Band gap
- EuC4O4: 2.64 eV
- EuCu3Fe4O12: 0.12 eV
- EuZn2Sb2: 0.45 eV
- EuCu5: 0 eV
- Eu3InP3: 0.5 eV
- BaSrInO3F: 4.08 eV
- LiF: 13.7 eV
- Sr2SnSe3F2: 2.24 eV
- Sr2SnS3F2: 3.06 eV
- Sn3PO5F: 3.62 eV